Al0.55Ga0.45As (P63mc, photoluminescence peak, 2 K) by measurement -> band gap 1.93 eV
In0.535Ga0.465As (F-43m, film, photoluminescence peak, 7 K) by measurement -> band gap 0.79 eV
La0.92Bi1.08S3 (C2/m, monoclinic C2/m tunnel structure, UV-Vis diffuse reflectance, 300 K) by measurement -> band gap 0.98 eV
CdCu2SnSe4 (I-42m) by measurement -> band gap 0.96 eV